Experimental results

When NdN (Fm-3m, film, 94.5 nm, 10 K) is measured, the saturation moment per atom is 1.185 μB. Researchers measured CeRu2As2 (I4/mmm, powder, along c, 2 K) and found that its saturation moment per atom is 0.234 μB. When USb2Au (P4/nmm, 1.9 K) is measured, the saturation moment per atom is 0.2 μB. When YCo10Mo2 (I4/mmm, 4.2 K) is measured, the saturation moment per atom is 0.6538 μB. Researchers measured MnCo0.8Fe1.2Ge (Fm-3m, 5 K) and found that its saturation moment per atom is 1.002 μB. When YGdC (R-3m, 2 K) is measured, the saturation moment per atom is 2.567 μB. Researchers measured Mn0.3867Fe0.58Ga0.3333 (P63/mmc, 5 K) and found that its saturation moment per atom is 1.185 μB. When Fe0.3333Co0.3333Ni0.3333 (Fm-3m, 5 K) is measured, the saturation moment per atom is 1.7 μB.